Lithium chloride possesses a band gap of around 9.4 eV. With a band gap of around 2.42 eV, Li₂CoSnS₄ is a semiconductor. The band gap in LiAg₃(RuO₃)₂ amounts to about 0.1 eV. It takes around 2.31 eV to lift an electron across the band gap of lithium gallium ditelluride.